Laboratory data

Q: What ordered moment has been measured for HoCo2Si2 (I4/mmm, powder, for Ho, 4.2 K)?
A: 10.4 μB.

Q: What ordered moment has been measured for CeCo2P2 (I4/mmm, by neutron diffraction, on a powder, for Co)?
A: 0.94 μB.

Task: give the experimental result for GdCo2 (Fd-3m, for Co).
Answer: ordered moment 1 μB

Task: give the experimental result for KFeO2 (Pbca, powder, for Fe).
Answer: ordered moment 3.91 μB

Q: What ordered moment has been measured for Co2Mn0.4Ti0.6Ge (Fm-3m, for Mn, 110 K)?
A: 3.21 μB.

Q: What ordered moment has been measured for Mn3SnC (Pm-3m, give or take 0.1, the larger of two different Mn moments, at 6 K, by neutron diffraction, on a powder, for Mn)?
A: 2.3 μB.

Task: give the experimental result for NdSb (Fm-3m, give or take 0.2, for Nd).
Answer: ordered moment 2.9 μB

Q: What ordered moment has been measured for DyV6Sn6 (P6/mmm, for Dy, 1.8 K)?
A: 6.6 μB.

Task: give the experimental result for MnAsRh (P-62m, roughly, at 6 K, by neutron diffraction, for Mn).
Answer: ordered moment 3.55 μB

Q: What ordered moment has been measured for CoNi3 (Fm-3m, for Ni)?
A: 0.65 μB.

Q: What ordered moment has been measured for Nd2NaOsO6 (P21/c, powder, double perovskite, for Nd)?
A: 1.6 μB.

Task: give the experimental result for MnSi (P213, film, 0.2626 nm, (111) face, for Mn, 2 K).
Answer: ordered moment 0.35 μB

Q: What ordered moment has been measured for UGa5Ni (P4/mmm, at 4 K, by neutron diffraction, for U)?
A: 0.87 μB.

Task: give the experimental result for UGe2 (Cmmm, for U).
Answer: ordered moment 1.42 μB

Q: What ordered moment has been measured for Ba2MnSi2O7 (P-421m, powder, for Mn)?
A: 4.1 μB.

Task: give the experimental result for NiO (Fm-3m, powder, for Ni, 300 K).
Answer: ordered moment 1.698 μB

Q: What ordered moment has been measured for MnF2 (P42/mnm, the spin part alone, by magnetic x-ray diffraction, for Mn)?
A: 5.04 μB.

Q: What ordered moment has been measured for PdMnSb (F-43m, for Mn)?
A: 3.95 μB.

Task: give the experimental result for NdCo2Si2 (I4/mmm, powder, for Nd, 4.2 K).
Answer: ordered moment 3.39 μB

Task: give the experimental result for MnCoSi (Pnma, for Co, 4.2 K).
Answer: ordered moment 0.4 μB

Task: give the experimental result for Mn3ReO6 (P21/c, powder, for Re, 10 K).
Answer: ordered moment 1 μB

Q: What ordered moment has been measured for MnO2 (P42/mnm, rutile, for Mn)?
A: 2.34 μB.

Task: give the experimental result for CePd2Si2 (I4/mmm, for Ce).
Answer: ordered moment 0.62 μB

Q: What ordered moment has been measured for Mn(HO)2 (P-3m1, powder, for Mn)?
A: 4.95 μB.